NiSbS is metallic, so its bandgap is 0 eV.

Ne has a 21.58 eV bandgap.

NdZnAsO is known to have a bandgap of around 1.9 eV.

Take the bandgap of NdTe2 to be 0.48 eV.